TiTe2 has no bandgap: it is a metal.

The bandgap of K2TeBr6 (2.17 eV) is narrower than that of Li2SnTeO6 (4.0 eV).

Sr2Ni0.6Zn0.4TeO6 (E_g = 3.8 eV) is a wide-gap material.

The bandgap of GaSe0.7Te0.3 is 1.79 eV.

E_g(SnSe0.8Te0.2) = 0.6 eV.

The bandgap in Ba5In4Te4S7 amounts to 2.13 eV.

The conduction band of CsInTe2 lies 2.16 eV above its valence band.

MnCdTe2 exhibits a bandgap of 2.1 eV.

The accepted value for the bandgap of AgPbBiTe3 is 0.28 eV.